The bandgap in BaBrI amounts to around 5.58 eV. Another example is LiBa2InS4, with a bandgap of about 3.05 eV. For Ag2BaGeSe4, the bandgap is 1.57 eV. BaPtP has a bandgap of 0 eV. It is a metal.